Take the band gap of KBa2SnS4Cl to be 2.3 eV.

The conduction band of Ba0.42Sr0.58Si2 lies 1.17 eV above its valence band.